Some typical values of the bandgap are 0 eV for LuRu₂, 1.25 eV for RuS1.90, 0.2 eV for RuSi0.5Ge0.5, 0.1 eV for LiAg₃(RuO₃)₂, 0 eV for LaRu₃Si₂ and 0 eV for BiRu.